Table 5. Band gap of some solids
Material	Eg (eV)
HgIn2Te4	0.86
Tl2Hg3S4	2.05
CsZnHoTe3	2.12
holmium(III) oxide	5.3